Another example is barium magnesium fluoride (BaMgF₄), with a band gap of 9.5 eV. The band gap of CeMg is 0 eV, as it is metallic. Copper magnesium tin sulfide is a semiconductor with a band gap of 1.6 eV. Take the band gap of dimagnesium silicate to be 8.7 eV. Dimagnesium silicide possesses a band gap of around 0.78 eV. With a band gap of 3.5 eV, magnesium telluride (MgTe) is a wide-gap material. The conduction band of magnesium bromide (MgBr₂) lies around 8.2 eV above its valence band. Mg₃Pb₃TeP₂O₁₄ possesses a band gap of around 4.96 eV. Going from Mg2Ge0.8Si0.2 to MgCu₂O₃, the band gap rises from 0.71 eV to 1.0 eV.